Cu₃O₄V is known to have a band gap of 1.17 eV. Rb₄CuSb₂Cl₁₂ possesses a band gap of approximately 0.9 eV.